Table 2. Bandgap of some solids
Material	$E_g$ (eV)
BiCoO₃	1.7
ScV0.3P0.7O4	3.94
La₂Sn₂O₇	4.5
Mn₃TeO₆	2.6
V₂O₃	0.6
EuC₄O₄	2.64